UPt₂Si₂ has a gap of 0 eV. It is a metal. The gap of IrLaSi₂ is 0 eV, as it is metallic. Consider K₂SiF₆, which has a gap of 9.6 eV. LiGaSiS₄ is known to have a gap of 4.11 eV. Si₄Al₂O₂N₆ has a 6.2 eV gap. For HfSi₂, the gap is zero.